Ho4O4Se3
Bandgap: 1.34 eV

Cs2Nb4O11
Bandgap: 3.7 eV

gadolinium chromite (GdCrO3)
Bandgap: 3.21 eV

CsTi0.5W1.5O6
Bandgap: 3.5 eV

ytterbium manganite (YbMnO3)
Bandgap: 1.35 eV

Bi12TiO20
Bandgap: 3.1 eV